The band gap of calcium sulfide (CaS) is around 4.4 eV. KAgCdS₂ is characterized by a band gap of 1.92 eV.